Laboratory data

Experiment gives GaSe (P-6m2, in the basal plane) a static permittivity of 9.8.
Experiment gives KNbO3 (Amm2, along b) a static permittivity of 150.
Experiments find that KNaNb2O6 (Amm2, 300 K) has a static permittivity of 450.
Experiment gives Sc0.17Al0.83N (P63mc, along c) a static permittivity of 15.6.
Experiment gives BiI3 (R-3, in the basal plane) a static permittivity of 54.
Experiments find that Ba2MgSi2O7 (C2/c, polycrystal) has a static permittivity of 8.
Experiment gives Bi12TiO20 (I23) a static permittivity of 46.
Experiments find that ZnV2O6 (C2, by microwave dielectric measurement, on a sintered ceramic) has a static permittivity of 14.6.
Experiments find that GaP (F-43m, zinc blende, 300 K) has a static permittivity of 10.97.
Experiment gives Ca4ErB3O10 (Cm, along b) a static permittivity of 11.8.
Experiments find that RbF (Fm-3m, 293 K) has a static permittivity of 6.48.
Experiment gives SrLaGaO4 (I4/mmm) a static permittivity of 22.
Experiment gives Sr5Ta4O15 (P-3m1, powder) a static permittivity of 41.
Experiments find that Ti(Bi3O5)4 (I23) has a static permittivity of 47.
Experiment gives CeNbO4 (C2/c, polycrystal) a static permittivity of 19.15.
Experiment gives Bi2Te3 (R-3m, in the basal plane, 15 K) a static permittivity of 290.
Experiments find that MgF2 (P42/mnm, along c, 300 K) has a static permittivity of 4.826.
Experiments find that SrZr0.998Cr0.002O3 (Pnma, film, 35 nm, perovskite) has a static permittivity of 28.
Experiments find that TbMnO3 (Pnma, along b, 5 K) has a static permittivity of 18.33.
Experiment gives EuVO4 (I41/amd, polycrystal) a static permittivity of 11.6.
Experiment gives ZnP2 (P21/c, along a) a static permittivity of 9.1.
Experiment gives Li2MgTiO4 (Fm-3m) a static permittivity of 15.
Experiments find that LiTaO3 (R3c, in the basal plane, 296 K) has a static permittivity of 53.
Experiments find that MgTa2O6 (P42/mnm, powder) has a static permittivity of 30.5.